Some typical values of the band-gap energy are 1.95 eV for TlGaSnSe4, 2.2 eV for SnS2, 0.9 eV for Ca2Sn, 1.66 eV for Tl0.9In0.9Sn0.1Se2, 0 eV for Co3Sn2S2 and 2.29 eV for Rb2SnBr5.5I0.5.